LaF3
Band gap: 9.7 eV

LaMgNi4
Band gap: 0 eV